RhP
Energy gap: 0 eV

Ca₂Cu₆P₅
Energy gap: 0 eV

As0.7P0.3
Energy gap: 0.28 eV

PRhTa
Energy gap: 0 eV